CaTa4O11
Bandgap: 4.4 eV

Ta2Re3
Bandgap: 0 eV

SbTaO4
Bandgap: 3.7 eV

cadmium pyrotantalate (Cd2Ta2O7)
Bandgap: 3.35 eV

CoTa3S6
Bandgap: 0 eV

tantala (Ta2O5)
Bandgap: 4.0 eV

Ta3Be2
Bandgap: 0 eV

ditantalum carbide (Ta2C)
Bandgap: 0 eV

strontium tantalum oxynitride (SrTaO2N)
Bandgap: 2.1 eV

zinc tantalate
Bandgap: 4.36 eV